| Material | Band-gap energy (eV) |
|---|---|
| MoAl₂ | 0 |
| BaAl₂B₂O₇ | 6.19 |
| aluminium antimonide | 1.6 |
| beryllium aluminum silicate (Be₃Al₂Si₆O₁₈) | 8.9 |
| CeFe₂Al₁₀ | 0.06 |
| yttrium scandium aluminium garnet | 6.0 |
| UAu₂Al | 0 |
| LaAl₂Ge₂ | 0 |
| CeAuAl₃ | 0 |
| Tb₂Al₃Si₂ | 0 |